How wide is the band gap in GaSe0.32Te0.68? It's 1.77 eV.

The accepted value for the band gap of MgZn3Te4 is about 2.4 eV.

How wide is the band gap in In2Cu0.9AgTe4? It's 0.89 eV.

Dicopper telluride (Cu2Te)'s band gap is 1.04 eV.

Consider Sb2Se1.5Te1.5, which has a band gap of about 0.09 eV.

The conduction band of CuTe2Br lies 1.2 eV above its valence band.

Another example is Ce2TeO2, with a band gap of around 2.1 eV.

Going from HfGeTe4 to Ga2Se0.6Te2.4, the band gap rises from 0.6 eV to 1.2 eV.

Take the band gap of ditellurium iodide (Te2I) to be around 0.69 eV.